| Crystal | Band gap (eV) |
|---|---|
| CsCdInTe3 | 1.78 |
| MnCd4Te5 | 1.72 |
| CsZnDyTe3 | 2.12 |
| Sr2ZnTeO6 | 4.14 |
| CsZnGdTe3 | 2.12 |
| Cd0.277Hg0.723Te | 0.2 |